Some typical values of the gap are 1.35 eV for InSb₂Se₄Br, 2.1 eV for Hg₃AsSe₄Br, 1.8 eV for Cs₂TiBr₆, 2.36 eV for Cs₂InAgBr₆, 1.4 eV for CsSnI₂Br, 2.26 eV for CsSnCl1.5Br1.5, 7.5 eV for NaBr, 3.51 eV for Cs2SnCl2.57Br3.43, 2.82 eV for Ce₃Br(SiS₄)₂ and 0.6 eV for Te₂Br.